Ca₂SnS₄
Band gap: 2.32 eV

La₂O₂SO₄
Band gap: 5.3 eV

RbEr₂AsS₇
Band gap: 2.42 eV

K₁₀Zn₄Ge₄S₁₇
Band gap: 3.34 eV

NiS
Band gap: 0.15 eV

HgCr₂S₄
Band gap: 1.4 eV